Band gap
- Zn0.51Mn0.49Ga2Se4: 2.38 eV
- AgTlSe2: 0.72 eV
- PrMo6Se8: 0 eV
- Gd2SeO2: 3.6 eV
- CoSe2: 0 eV
- Ba2SnSe3F2: 2.49 eV
- Pb0.94Sn0.06Se0.94Te0.06: 0.16 eV
- CaSe: 3.85 eV
- Cu2BaSnSe4: 1.72 eV
- Ba3In2Cu2Se2O5: 1.32 eV